Ba(CuSe)₂ has a band gap of approximately 1.63 eV. Cu₃TbS₃ is a semiconductor. Its band gap is 1.62 eV.